Table 2. Band gap of some solids
Material	$E_g$ (eV)
SnSe0.8Te0.2	0.6
Cs4HgSe4HO0.5	1.7
Ga0.85In0.15Se	1.89
ZnSe0.5Te0.5	2.3
indium monoselenide	1.25
CuAuSe₄	0.52